Measurements on Pr2Mn3Cu9As7 (P-6, 173 K) yield a unit cell of a = 9.92 Å, c = 3.975 Å.